What is the band gap of LaPt₂Si₂? It has none, as it is a metal.

The valence and conduction bands of LaMg₆Ga₆S₁₆ are separated by 3.0 eV.

LaTe₃ is a metal, with no band gap.

The band gap in La₅Cu₆O₄S₇ amounts to around 2.0 eV.